Experimental results

| composition | value [Te fraction x in WTe2xS2(1-x)], measured |
|---|---|
| WTe2 (Pmn21, nanostructure, 1 layer): Approximate phase boundary in monolayer WTe2 alloyed with S: the metallic 1T' structure of WTe2 is kept above this Te fraction (seen at x = 1, 0.64 and 0.52, so up to 48% of the Te replaced by S), while sheets with x = 0.35 or less take the semiconducting 1H structure | 0.5 |